Cu2BaSiSe4 has a 2.62 eV band gap. Ba2Ti2Fe2As4O is a metal (Eg = 0 eV). For BaF2, the band gap is 10.59 eV. Ba2Hf0.96Zr1.04S6 has a 1.92 eV band gap. BaLa4Ti4O15 is a wide-gap material whose band gap is 3.85 eV. It takes 3.2 eV to lift an electron across the band gap of BaCuSF. Li2BaGeS4 has a 3.66 eV band gap. With a band gap of 3.0 eV, BaCuSeF is a semiconductor. Ag2BaGeSe4 is a semiconductor with a band gap of 1.57 eV. For Ba3SiO, Eg = 0.62 eV.